According to lab measurements, Ca2Pb (Pnma) has a melting point of 1478 K. In the laboratory, CsPbI3 (Pm-3m, powder) shows a melting point of 758 K. In the laboratory, BaNa2Mg(PO4)2 (P-3m1) shows a melting point of 1385 K. In the laboratory, FeAs (Pnma) shows a melting point of 1325 K.